- TiO2 (P42/mnm): Thermal ionisation energy of the interstitial hydrogen shallow donor in rutile (positive = level below the conduction band edge), from carrier freeze-out in the resistivity below about 30 K: value (experimental) 3.9 meV
- GaP (F-43m): Binding energy of a hole at an isolated isoelectronic Bi atom on a P site (dilute limit), i.e. the height of the Bi level above the valence-band top, ±1 meV: value (experimental) 40 meV
- Lu2V2O7 (Fd-3m, 4 K): Nearest-neighbour V-V Heisenberg exchange J in the ferromagnetic state at 4 K, with energy -J Si.Sj per pair counted once and S = 1/2; positive means parallel spins are lower in energy: value (experimental) 8.22 meV
- Zr2Co (I4/mcm, polycrystal): Energy of the low-lying optical phonon, as the main Einstein term fitted to the measured lattice heat capacity, with all the Co of Zr2Co replaced by Ni, i.e. Zr2Ni (8.74 meV in Zr2Co): value (experimental) 7.67 meV